It takes 2.22 eV to lift an electron across the forbidden gap of BaGa₂GeSe₆.

RhGe₄ is a metallic conductor, and has no forbidden gap.

CePt₄Ge₁₂ is a metallic conductor, and has no forbidden gap.

The valence and conduction bands of Cs₂ZnGe₃Te₈ are separated by 1.07 eV.

Li₂BaGeS₄ has a wider forbidden gap (3.66 eV) than Ge0.825Sn0.175 (0.38 eV).

Ag₂GeO₃ exhibits a forbidden gap of approximately 1.8 eV.

Ca₂GeGa₂S₆O's forbidden gap is 3.15 eV.

The accepted value for the forbidden gap of Cu₂HgGeS₄ is 1.6 eV.

ErAgGe is metallic, so its forbidden gap is 0 eV.